Laboratory data

Experiment gives K3IO5 (P4/ncc) a unit cell of a = 5.924 Å, c = 18.13 Å, 17.67 Å³ per atom.
Experiments find that In2Ni3S0.8Se1.2 (R-3m) has a unit cell of a = 5.394 Å, c = 13.954 Å.
Experiments find that CsNb2BiO7 (Pmc21, powder, 295 K) has a unit cell of a = 11.38 Å, b = 5.423 Å, c = 5.495 Å.
Experiment gives Ca2MnWO6 (P21/c, powder, 295 K) a unit cell of a = 5.462 Å.
Experiment gives C7H6N4S3 (P-1, 100 K) a unit cell of a = 7.886 Å, b = 8.289 Å, c = 8.34 Å.
Experiment gives Al5Co2 (P63/mmc) a unit cell of a = 7.656 Å, c = 7.593 Å.
Experiment gives CeTmS3 (Pnma, 193 K) a unit cell of a = 16.459 Å, b = 3.97 Å, c = 21.091 Å, 22.97 Å³ per atom.
Experiments find that PaIr3 (Pm-3m, powder) has a unit cell of a = 4.047 Å.